Laboratory data

Researchers measured ZrO2 (P21/c, powder) and found that its unit cell is a = 5.151 Å, b = 5.212 Å, c = 5.317 Å.
Researchers measured La3BWO9 (P63) and found that its unit cell is a = 8.869 Å, c = 5.447 Å, 13.25 Å³ per atom.
When K2CuH14C4N6O8 (P21/c) is measured, the unit cell is 10.15 Å³ per atom.
Researchers measured Na2CaP2O7 (P-1, 293 K) and found that its unit cell is 12.85 Å³ per atom.